{"formula": "Ni (Fm-3m, face-centred cubic): stacking fault energy of fcc Ni, quoted from earlier experiment", "source": "experimental", "value [mJ/m^2]": 120}
{"formula": "CrCoNi (Fm-3m, fcc solid solution): earlier TEM value", "source": "experimental", "value [mJ/m^2]": 22}
{"formula": "GaAs (F-43m): (111) stacking fault, quoted for comparison with ZnS", "source": "experimental", "value [mJ/m^2]": 45}